Measured properties

formula, source, value [at.% Te]
"ZnSb (Pbca, polycrystal): Upper bound on the solubility of Te in ZnSb annealed at 723 K: the limit lies below this Te content, and excess Te precipitates as ZnTe", experimental, 3